Another example is CuInS2, with a band gap of about 1.53 eV. CuSnCrS4 is characterized by a band gap of about 0.9 eV. MnNb3S6 is a metal, with no band gap. Consider RbBiS2, which has a band gap of 1.36 eV. It takes 2.21 eV to lift an electron across the band gap of Rb3Ta2AsS11. Sr2SiS4 possesses a band gap of approximately 4.35 eV.